The gap is 5.72 eV for dysprosium oxide chloride (DyOCl), 3.72 eV for dysprosium vanadate (DyVO4), 1.32 eV for Dy4O4Se3, 0 eV for dysprosium nickel borocarbide, 0 eV for dysprosium bismuthide (DyBi), 2.5 eV for CdDy2S4, 0 eV for dysprosium (Dy), 4.93 eV for dysprosium orthoniobate (DyNbO4), 2.62 eV for Bi0.6Dy0.4VO4 and 0 eV for elemental erbium.